LaVSb3
Bandgap: 0 eV

Ba2InSbSe5
Bandgap: 1.92 eV

RuSbTe
Bandgap: 0.5 eV

K2SbF2Cl3
Bandgap: 4.01 eV

Sb2Zr3
Bandgap: 0 eV

ZnSnSb2
Bandgap: 0.4 eV

Cu3SbSe3
Bandgap: 0.95 eV

Cs3Sb
Bandgap: 1.6 eV

GaAs0.25Sb0.75
Bandgap: 0.68 eV

FeNiSb6
Bandgap: 0.16 eV